The gap of disilver dimolybdate is 2.63 eV. The gap of molybdenum (Mo) is 0 eV, as it is metallic. MoRh₂ is a metal, with no gap. For Mo₃Tc, the gap is zero.